Table 7. Gap of some solids
Material	E_g (eV)
Tm(IO3)3	4.1
Tm2O3	5.4
UCoSn	0
UO2	2.1
UO3	2.3
UNi2Ga	0